Bandgap
- ThGa₂: 0 eV
- Zn0.9Ga0.1N0.1O0.9: 2.82 eV
- Mn₂Ga: 0 eV
- BiGaTeO₆: 3.49 eV
- NbNi₂Ga: 0 eV
- LuGa₅Co: 0 eV
- GaInP₂: 1.9 eV
- TlGaS₂: 2.45 eV
- GaN: 3.4 eV
- Ga2.5As1.5Se1.5: 1.6 eV